Cu2BaGeSe4 is a semiconductor with a forbidden gap of 1.88 eV. UGe2 is metallic, so its forbidden gap is 0 eV. Ca3Al2Ge3O12 is an insulator. Its forbidden gap is about 6.0 eV. Consider Fe2GeS4, which has a forbidden gap of about 1.36 eV.